EuZn₂Sb₂
Bandgap: 0.45 eV

Sr(ZnSb)₂
Bandgap: 0.27 eV

Bi0.6Sb1.4Te3
Bandgap: 0.18 eV

RbSb
Bandgap: 0.88 eV